Some typical values of the energy gap are 0.7 eV for InAs0.66P0.34, 0 eV for NdCoAsO, 0.7 eV for ZnSnAs2, 2.46 eV for Mn3As2H26S8N10, 2.01 eV for Ca5As2(NH)2 and 0.9 eV for ZnAs.